| Compound | Energy gap (eV) |
|---|---|
| cadmium tetraphosphide (CdP4) | 1.0 |
| CdYb2S4 | 2.5 |
| Cd(InTe2)2 | 1.15 |
| cadmium osmate (Cd2Os2O7) | 0.08 |
| YbCdSn | 0 |
| CdSc2S4 | 2.3 |